Values from experiment

ZrC (Fm-3m, 298 K) by measurement -> standard entropy 33.3 J/(mol K)
CsBrO3 (R3m, 298.15 K) by measurement -> standard entropy 163.6 J/(mol K)
FeF2 (P42/mnm, 298.15 K) by measurement -> standard entropy 87 J/(mol K)
NaCNO (R3m, 298.15 K) by measurement -> standard entropy 96.64 J/(mol K)
C3H7NO2S (P212121, powder, 298.15 K) by measurement -> standard entropy 169 J/(mol K)
ZnF2 (P42/mnm, 298.15 K) by measurement -> standard entropy 73.71 J/(mol K)
NiSO4 (Cmcm, 298.15 K) by measurement -> standard entropy 101.3 J/(mol K)
MgCl2 (R-3m, 298.15 K) by measurement -> standard entropy 89.61 J/(mol K)
Na3AlF6 (P21/c, 298.15 K) by measurement -> standard entropy 238.5 J/(mol K)
Cu2GeS3 (Cc, 298 K) by measurement -> standard entropy 190.3 J/(mol K)
TlAgS (Pnma, 298 K) by measurement -> standard entropy 136.7 J/(mol K)
S (Fddd, 298.15 K) by measurement -> standard entropy 32.1 J/(mol K)